The band gap of Na0.35K0.65AsSe2 is 2.01 eV. For KP15, Eg = 1.8 eV. How wide is the band gap in KEuGeS4? It's approximately 1.71 eV. KC6 has no band gap: it is a metal. KI has a wider band gap (6.2 eV) than K0.8Ti1.73Li0.27O4 (3.79 eV). KHg is metallic, so its band gap is 0 eV. Take the band gap of K2HC3N3O3 to be around 4.94 eV. The band gap in KTaN2 amounts to approximately 2.5 eV. K2EuSiSe5 is a semiconductor. Its band gap is 2.0 eV.